Laboratory data

Experiment gives AgCN (R3m, at 589 nm, along c) a refractive index of 1.93.
Experiment gives Ba2Si3O8 (P21/c, powder, at 589 nm, greatest principal value) a refractive index of 1.645.
Experiments find that N2O (Pa-3, film, at 670 nm, 70 K) has a refractive index of 1.424.
Experiment gives Na2WO6H4 (Pbca, powder, at 589 nm, least principal value) a refractive index of 1.554.
Experiment gives NaSc(SiO3)2 (C2/c, at 589 nm, least principal value) a refractive index of 1.683.
Experiment gives GaN (P63mc, film, at 632.8 nm, wurtzite (hexagonal), along c) a refractive index of 2.395.
Experiment gives RbCdCl3 (Pnma, powder, at 589 nm, least principal value) a refractive index of 1.694.
Experiments find that CaMg0.97Fe0.03SiO4 (Pnma, at 589 nm, middle principal value) has a refractive index of 1.649.
Experiments find that NaAlAsO4F (C2/c, at 589 nm, greatest principal value) has a refractive index of 1.647.
Experiments find that KTa0.86Nb0.14O3 (Pm-3m, at 633 nm) has a refractive index of 2.2384.
Experiment gives Sr0.415Ca0.585SiO3 (C2/c, at 589 nm, greatest principal value) a refractive index of 1.646.
Experiments find that MgCl2(H2O)6 (C2/m, at 589 nm, greatest principal value) has a refractive index of 1.525.
Experiments find that KSCN (Pbcm, powder, at 589 nm, greatest principal value) has a refractive index of 1.74.
Experiments find that Cu(AsO2)2 (P42/mbc, along c) has a refractive index of 2.12.
Experiments find that Na3AlF6 (P21/c, at 589 nm, greatest principal value) has a refractive index of 1.339.
Experiments find that MgH2 (P42/mnm, film, 124 nm, at 589.3 nm) has a refractive index of 1.94.
Experiment gives TiO2 (P42/mnm, at 600 nm, in the basal plane) a refractive index of 2.6034.
Experiment gives PbZr0.5Ti0.5O3 (P4mm, at 633 nm) a refractive index of 2.54.
Experiments find that SrFBr (P4/nmm, powder, at 589 nm, along c) has a refractive index of 1.711.
Experiments find that SiO2 (P42/mnm, at 589 nm, along c) has a refractive index of 1.826.
Experiment gives Tl3AsSe3 (R3m, at 1553 nm, in the basal plane) a refractive index of 3.443.
Experiment gives CaCO3 (R-3c, at 643 nm, in the basal plane, 291 K) a refractive index of 1.655.
Experiments find that Al0.411Ga0.589As (F-43m, at 1300 nm, zinc blende, 293 K) has a refractive index of 3.204.
Experiment gives N2 (P213, for light of 670 nm, at 19 K, on a vapour-deposited film) a refractive index of 1.252.